LiNb0.3Ta0.7O3 (Eg = 4.09 eV) is a wide-gap material.

Nb3Be is metallic, so its band gap is 0 eV.